Ba2Cd(BO2)6 possesses a band gap of approximately 4.59 eV.

The accepted value for the band gap of Ca2CdAs2 is 1.0 eV.

What is the band gap of Zn0.05Cd0.95S? It is approximately 2.48 eV.

$E_g$(Cd0.9766Zn0.0234Te) = 1.51 eV.